Experimental results

## Ag (Fm-3m): pressure needed to raise the melting point by 1 K (dP/dT, the inverse of the melting slope), between 1 bar and 2 kbar
Lab-measured results
value: 165.4 bar/K

## Ag (Fm-3m): Pressure needed to raise the melting temperature of silver by one kelvin, dP/dTm (positive: the melting point rises with pressure), from a linear fit between ambient pressure and 2 kbar of argon, corrected for the effect of pressure on the thermocouple
Lab-measured results
value: 165.4 bar/K